Band gap
- CsIn0.33W1.67O6: 3.5 eV
- Cs2BiAgBr6: 2.19 eV
- Cs2Tl2Cl6: 2.5 eV
- CsH3(SeO3)2: 4.77 eV
- Cs2MgGe3Se8: 2.04 eV
- CsAgTeS3: 2.4 eV